| Material | $E_g$ (eV) |
|---|---|
| Zn0.24Ga0.76N0.76O0.24 | 2.78 |
| RbZn2BO3Cl2 | 6.26 |